The conduction band of CsZnPrTe3 lies 2.12 eV above its valence band. It takes 0.14 eV to lift an electron across the bandgap of Cd0.245Hg0.755Te.